PbTe0.65Se0.35
Bandgap: 0.3 eV

PbSb
Bandgap: 0 eV

Pb0.67La0.22TiO3
Bandgap: 3.26 eV

Pb2.8SBr1.8I1.9
Bandgap: 2.29 eV